Laboratory data

Experiments find that BaHI (P4/nmm) has a unit cell of a = 4.828 Å, c = 7.867 Å, 30.56 Å³ per atom.

Experiment gives Zn2SeCl2O3 (P21/c, 123 K) a unit cell of 18.55 Å³ per atom.

Experiments find that Eu3InO (Pm-3m) has a unit cell of a = 5.128 Å.

Experiments find that C5H3F3NO (P-1, 294 K) has a unit cell of 10.64 Å³ per atom.

Experiment gives Cs2SeO4 (Pnma) a unit cell of a = 8.36 Å, b = 6.42 Å, c = 11.26 Å, 21.58 Å³ per atom.

Experiments find that RbAgN2O6 (P21/c) has a unit cell of 14.74 Å³ per atom.

Experiment gives NdB2C2 (P4/mbm) a unit cell of a = 5.381 Å, c = 3.766 Å, 10.91 Å³ per atom.

Experiments find that ZnH2(CO)4 (C2/c, powder, 298 K) has a unit cell of a = 8.241 Å, b = 5.213 Å, c = 11.441 Å.

Experiments find that C16H10HgN4O2 (P-1, 85 K) has a unit cell of 10.44 Å³ per atom.

Experiment gives YCuMo2O8 (Pbca) a unit cell of a = 9.701 Å, b = 14.527 Å, c = 10.16 Å, 14.91 Å³ per atom.

Experiments find that FeCO3 (R-3c, powder, calcite structure, hexagonal setting) has a unit cell of a = 4.688 Å, c = 15.372 Å.

Experiment gives CsUHSe2O8 (P21/c, 100 K) a unit cell of 17.30 Å³ per atom.